E_g(FePSe3) = 1.3 eV. Sm(FeGe)2 has an energy gap of 0 eV. It is a metal. How wide is the energy gap in copper iron sulfide? It's 0.53 eV. BaFe2Se3 is characterized by an energy gap of 0.25 eV. Iron ditelluride (FeTe2) is a semiconductor. Its energy gap is 0.92 eV. CrFeAs is a metal, with no energy gap.